Ga0.75In0.25Sb is a semiconductor. Its forbidden gap is 0.5 eV.

Ga1.8In0.2O3's forbidden gap is approximately 4.36 eV.

The forbidden gap in zinc gallium telluride (ZnGa2Te4) amounts to 1.35 eV.

LiGa2Rh is metallic, so its forbidden gap is 0 eV.

CePd2Ga is a metal (E_g = 0 eV).

Gallium telluride (GaTe) has a forbidden gap of around 1.66 eV.

Going from BaGa2Sb2 to Zn0.25Mn0.75Ga2Se4, the forbidden gap rises from 0.35 eV to 2.52 eV.

Gallium orthotantalate (GaTaO4) has a forbidden gap of 4.61 eV.

Tl2InGaTe4's forbidden gap is 0.88 eV.